Take the band gap of Cd0.908Zn0.092Te to be about 1.56 eV.

The band gap in Ba2ZnTeO6 amounts to 3.52 eV.

Bi2ZnOB2O6 is characterized by a band gap of approximately 3.03 eV.

Na2ZnSe2 has a band gap of 2.9 eV.